Bandgap
- FeGa5U: 0 eV
- PbFe2Te4: 0.55 eV
- UFe2Si2: 0 eV
- FeNbO4: 2.05 eV
- BaFe2As2: 0 eV
- Fe2P: 0 eV